E_g(Ba2TeO) = 2.93 eV. BaSn2S5 has a bandgap of around 2.35 eV. With a bandgap of around 1.83 eV, Ag2BaSiSe4 is a semiconductor. KBa2Ta3O10 and Ba3(VO4)2 have bandgaps of 3.5 and 3.8 eV, respectively. Going from BaHf0.176Zr0.824S3 to BaTa2V2O11, the bandgap rises from 1.88 eV to 2.36 eV. How wide is the bandgap in Ba2SnS3F2? It's around 3.21 eV. How wide is the bandgap in Ba5Nb4O15? It's about 3.8 eV. BaHg has a bandgap of 0 eV. It is a metal.